TmTe's band gap is about 0.3 eV.

The valence and conduction bands of Hg2TeBr3 are separated by approximately 2.03 eV.

TeO2 has a wider band gap (3.8 eV) than Ga2Se1.2Te1.8 (1.3 eV).

BiGaTeO6 is known to have a band gap of about 3.49 eV.

SbTeI has a band gap of 1.28 eV.

The conduction band of Cd5Te4Se lies approximately 1.43 eV above its valence band.

The band gap of AgAlTe2 is 2.27 eV.

BaBiTe3 has a 0.26 eV band gap.

Pd1.25Te2 has a band gap of 0 eV. It is a metal.